Reported measurements

## CaSe (Fm-3m, powder, 1273 K): Equilibrium solubility limit of Pb replacing Ca in rock-salt CaSe at 1273 K: the largest x of single-phase Ca1-xPbxSe (the sulfur-free end, y = 0, of Ca1-xPbxSe1-ySy)
Measured results
value: 0.24 mole fraction of Pb on the Ca site